| formula | value [K/MPa], measured |
|---|---|
| BaTiO3 (P4mm): Slope dTc/dP (approximate) of the ferroelectric Curie temperature (tetragonal to cubic, 403 K at ambient pressure) of BaTiO3 with hydrostatic pressure below 200 MPa; negative means pressure lowers Tc | -0.05 |